Table 1. Band gap of some solids
Material	Eg (eV)
uranium dialuminide	0
UFe₂Ge₂	0
uranous oxide	2.1
uranium(VI) oxide (UO₃)	2.3
UAgCu₄	0
UCoGa₅	0
U₂SnRh₂	0
uranium trisilicide	0
UB₂C	0
U₂Co₃Si₅	0